Cd2P3Cl possesses a band gap of 1.87 eV. OsZrP is metallic, so its band gap is 0 eV. CaCd2P2 ($E_g$ = 1.58 eV) is a semiconductor. SrSnP is a metal ($E_g$ = 0 eV). BiPO4 (P21/c) is a wide-gap material with a band gap of about 3.85 eV. Take the band gap of Cs2SnP2Se6 to be about 2.06 eV.